The forbidden gap of Hf2Se3S is 1.35 eV.

CsBa2GeS4Cl is characterized by a forbidden gap of around 3.33 eV.

Al2S3 possesses a forbidden gap of approximately 4.1 eV.

What is the forbidden gap of CuInS1.2Se0.8? It is 1.16 eV.

ScS is a metallic conductor, and has no forbidden gap.

The forbidden gap in Sb2S3 amounts to approximately 1.7 eV.

The forbidden gap is 2.02 eV in Ba2As2S5, against 1.51 eV in K2Hg6S7.

The forbidden gap of Cs2Sb2Sn3S10 is approximately 2.34 eV.

Ag5SbS4 is a semiconductor. Its forbidden gap is 1.6 eV.